Laboratory data

## BaTiO3 (P4mm, powder, 295 K)
Measured results
unit cell: a = 3.993 Å, c = 4.037 Å

## HC3I3N2 (P21/c, 296 K)
Measured results
unit cell: 25.86 Å³ per atom

## Co2SiO4 (Pnma)
Measured results
unit cell: b = 6.003 Å

## CsMgH12Cl3O6 (P1)
Measured results
unit cell: 13.37 Å³ per atom

## Na2Bi5AuO11 (P4/mbm)
Measured results
unit cell: a = 12.193 Å, c = 3.864 Å, 15.12 Å³ per atom

## Ba3NaN (P63/mmc)
Measured results
unit cell: c = 6.982 Å

## CsTaWO6 (Fd-3m)
Measured results
unit cell: a = 10.361 Å

## CoV2O6 (C2/m, powder, 4 K)
Measured results
unit cell: a = 9.229 Å, b = 3.503 Å, c = 6.597 Å

## TlHPd3 (Pm-3m, powder)
Measured results
unit cell: a = 4.063 Å

## FeNiSb4 (Pnnm)
Measured results
unit cell: a = 5.642 Å, b = 6.44 Å, c = 3.385 Å

## Mn7C3 (Pnma)
Measured results
unit cell: a = 4.546 Å, b = 6.959 Å, c = 11.976 Å, 9.47 Å³ per atom

## Na3Ir3O8 (P4132, B-site ordered spinel, hyper-kagome)
Measured results
unit cell: a = 8.986 Å

## SiO2 (P222)
Measured results
unit cell: a = 10.32 Å, b = 12.73 Å, c = 14.17 Å, 19.39 Å³ per atom

## AlPO4 (P3221, powder, trigonal alpha-berlinite (alpha-quartz type))
Measured results
unit cell: a = 4.948 Å, c = 10.95 Å

## Co2N (Pnnm, powder)
Measured results
unit cell: c = 2.853 Å

## Co0.75Ni0.25 (Fm-3m, face-centred cubic disordered solid solution, 300 K)
Measured results
unit cell: a = 3.535 Å

## MgP2H16O10 (I41/acd)
Measured results
unit cell: a = 10.35 Å, c = 20.43 Å, 9.43 Å³ per atom

## C11H6Cl (P21/c, 293 K)
Measured results
unit cell: 10.46 Å³ per atom

## Sm4Mo4O11 (Pbam, 293 K)
Measured results
unit cell: a = 10.87 Å, b = 16.096 Å, c = 5.718 Å, 13.16 Å³ per atom

## PdF3 (P321)
Measured results
unit cell: a = 5.05 Å, c = 7.08 Å, 13.03 Å³ per atom

## H15C6Br2N2F (P21/c, 93 K)
Measured results
unit cell: 10.09 Å³ per atom

## Eu3Sb5O12 (I-43m)
Measured results
unit cell: a = 11.036 Å, 16.80 Å³ per atom

## Ba2MgB6O12 (R-3, 293 K)
Measured results
unit cell: a = 7.094 Å, c = 16.721 Å, 11.57 Å³ per atom

## BaLa2ZnS5 (I4/mcm)
Measured results
unit cell: a = 7.982 Å, c = 13.671 Å, 24.20 Å³ per atom

## InSbMoO6 (P21212, orthorhombic layered van der Waals oxide)
Measured results
unit cell: a = 5.163 Å, b = 5.355 Å, c = 9.007 Å

## ZnNi3N (Pm-3m, powder, 298 K)
Measured results
unit cell: a = 3.765 Å

## CaNi3 (R-3m, powder, trigonal, hexagonal setting)
Measured results
unit cell: a = 5.052 Å, c = 24.45 Å

## CaCuGe2O6 (P21/c, 250 K)
Measured results
unit cell: 11.74 Å³ per atom

## Cs2KBiCl6 (Fm-3m, powder)
Measured results
unit cell: a = 11.089 Å

## Ca4DyB3O10 (Cm, powder, 295 K)
Measured results
unit cell: a = 8.082 Å, b = 16.027 Å, c = 3.541 Å

## LiMoO2 (R-3m, powder)
Measured results
unit cell: a = 2.866 Å, c = 15.474 Å

## C7H6Cl2O3S (P-1, 180 K)
Measured results
unit cell: 12.39 Å³ per atom